The conduction band of KY(WO4)2 lies approximately 4.3 eV above its valence band.

For Os2Y, the gap is zero.

YNMO (Y2NiMnO6) is known to have a gap of around 1.68 eV.

YZn has no gap: it is a metal.